With a gap of 7.7 eV, Al4SiO8 is an insulator. The accepted value for the gap of silicon phosphide is 1.71 eV.